Ge0.8Si0.2 is a semiconductor. Its band gap is around 0.86 eV.

Consider Cs4GeP4S12, which has a band gap of 3.1 eV.

The conduction band of Na2SrGeS4 lies approximately 3.8 eV above its valence band.

EuPt4Ge12 is a metallic conductor, and has no band gap.

The band gap in Cu2EuGeS4 amounts to around 2.32 eV.

For germanium arsenide (GeAs), E_g = 0.8 eV.